The conduction band of TlSbSe2 lies 0.82 eV above its valence band. Take the band gap of KHgSb to be 0.2 eV.